The band gap of FeGa2.724Al0.276 (0.42 eV) is narrower than that of Cu0.68Ga0.64Ge0.35S2 (2.3 eV).